What is the bandgap of KSbP2S6? It is 2.9 eV. For CuLa3GeS7, $E_g$ = 2.57 eV. $E_g$(SrFBiS2) = 1.07 eV. Another example is copper gallium disulfide, with a bandgap of 2.43 eV. The accepted value for the bandgap of Rb2Sn4S9 is 2.56 eV. Take the bandgap of K2Ag2SnS4 to be about 2.66 eV. SnS1.88Se0.12 ($E_g$ = 2.01 eV) is a semiconductor. Another example is C14H8S2, with a bandgap of 3.25 eV. It takes 2.8 eV to lift an electron across the bandgap of lanthanum sulfofluoride. C2H8CdI2N4S2 is known to have a bandgap of 3.83 eV.